Laboratory data

InSe (R3m, layered, in the basal plane) | measured | static permittivity 10
Te (P3221, in the basal plane) | measured | static permittivity 30
Bi2Te3 (R-3m, in the basal plane, 15 K) | measured | static permittivity 290
Ba4SrNb4O15 (P-3m1) | measured | static permittivity 48
PbTi0.55Hf0.45O3 (P4mm, 91% dense, 298 K) | measured | static permittivity 690
PbSn0.45Ti0.55O3 (P4mm, 298 K) | measured | static permittivity 631
Ba2DySbO6 (Fm-3m, polycrystal, 97% dense) | measured | static permittivity 17
KN3 (I4/mcm, in the basal plane) | measured | static permittivity 6
CaTiO3 (Pnma, 300 K) | measured | static permittivity 170
La2CoMnO6 (P21/c, ceramic, monoclinic double perovskite, 300 K) | measured | static permittivity 12
SmAlO3 (Pnma, by microwave dielectric measurement, on a dense polycrystal) | measured | static permittivity 20
BaTiO3 (P4mm, along c) | measured | static permittivity 56